compound	unit cell (experimental)
Li3N (P63/mmc, powder, 293 K)	a = 3.56 Å, c = 6.34 Å